| Crystal | $E_g$ (eV) |
|---|---|
| La₂Ni₂In | 0 |
| CaNi₃ | 0 |
| ScNiSb | 0.38 |
| SrNi₂As₂ | 0 |
| NiMoO₄ (C2/m) | 2.2 |
| NiGa₂S₄ | 1.5 |